{"formula": "CoAg3H6C6N8 (C2/c)", "source": "measured", "unit cell": "14.94 Å³ per atom"}
{"formula": "H3OF (Pnma)", "source": "measured", "unit cell": "a = 6.21 Å, b = 4.172 Å, c = 6.195 Å, 8.03 Å³ per atom"}
{"formula": "BiH18C3S3O18F9 (P63/m, 293 K)", "source": "measured", "unit cell": "a = 13.837 Å, c = 7.407 Å, 11.81 Å³ per atom"}
{"formula": "La11In6Ge4 (I4/mmm)", "source": "measured", "unit cell": "a = 12.073 Å, c = 16.829 Å, 29.20 Å³ per atom"}
{"formula": "InCu(WO4)2 (C2/c)", "source": "measured", "unit cell": "a = 9.658 Å, b = 11.65 Å, c = 4.986 Å"}
{"formula": "Zr2Ni (I4/mcm)", "source": "measured", "unit cell": "a = 6.487 Å, c = 5.266 Å, 18.47 Å³ per atom"}
{"formula": "NbAlCo2 (Fm-3m)", "source": "measured", "unit cell": "a = 5.94 Å"}
{"formula": "CaW0.78Mo0.22O4 (I41/a)", "source": "measured", "unit cell": "a = 5.24 Å, c = 11.381 Å"}
{"formula": "C3H4O2N2 (C2/c, 190 K)", "source": "measured", "unit cell": "9.05 Å³ per atom"}
{"formula": "C9H7NaO7 (P-1, 296 K)", "source": "measured", "unit cell": "10.08 Å³ per atom"}
{"formula": "Zr (P63/mmc)", "source": "measured", "unit cell": "a = 3.231 Å, c = 5.148 Å"}
{"formula": "C10H8N6 (P21, 172 K)", "source": "measured", "unit cell": "a = 5.541 Å, b = 8.931 Å, c = 10.292 Å"}